Reported measurements

compound	unit cell (measured)
NaWO3 (Pm-3m)	a = 3.85 Å, 11.41 Å³ per atom
KGdCO3F2 (Fddd)	a = 7.006 Å, b = 11.181 Å, c = 21.865 Å, 13.38 Å³ per atom
PrB2C2 (P4/mbm)	c = 3.81 Å
C13H14N2O (P21/c, 243 K)	9.32 Å³ per atom
Fe3Si (Fm-3m)	a = 5.662 Å, 11.34 Å³ per atom
CuWO4 (P-1, powder, triclinic cuproscheelite)	a = 4.709 Å, b = 5.845 Å, c = 4.884 Å
C2H5O2N (P21/c, 295 K)	7.88 Å³ per atom
C (P63/mmc, polycrystal)	a = 2.518 Å, c = 4.183 Å
C10H12N2 (Cc, 100 K)	a = 5.113 Å, b = 16.402 Å, c = 10.171 Å
TbCo2B2C (I4/mmm, 295 K)	c = 10.518 Å
Dy2FeAl3 (Fd-3m)	a = 7.709 Å
MnO2 (Pnma)	a = 9.264 Å, b = 2.859 Å, c = 4.513 Å, 9.96 Å³ per atom
EuInAu (Pnma)	a = 7.552 Å, b = 4.722 Å, c = 8.423 Å, 25.03 Å³ per atom
Ca0.38Co0.02Gd0.4Mo0.4W0.6O4 (I41/a, tetragonal scheelite)	a = 5.236 Å, c = 11.446 Å
K3CeP2S8 (P21/c)	26.32 Å³ per atom
EuHBr (P4/nmm, powder)	a = 4.193 Å
UTeN (P4/nmm)	a = 3.917 Å, c = 7.495 Å, 19.16 Å³ per atom
C3H9B3Cl9N3Si3 (R3c)	a = 17.125 Å, c = 12.303 Å
YMnO3 (P63cm, hexagonal ferroelectric, 300 K)	a = 6.147 Å, c = 11.437 Å
PH8C5SNO3 (P21/c, 180 K)	10.47 Å³ per atom
PH6AuC2S2O2 (P-1, 193 K)	13.46 Å³ per atom
BaCuSi2O6 (I41/acd, 293 K)	a = 10.009 Å, c = 22.467 Å, 14.07 Å³ per atom
YbMg2Bi2 (P-3m1, 200 K)	a = 4.732 Å, c = 7.652 Å
C10H16F6N10O2Si (P-1, 295 K)	9.43 Å³ per atom